Table 5. Forbidden gap of some solids
Material	Eg (eV)
Ag2SrSiS4	2.08
Sr2Nb2O7	3.9
Rh2Sr	0
SrAlSi	0
Sr3Ti2O5F4	3.51
SrRu2As2	0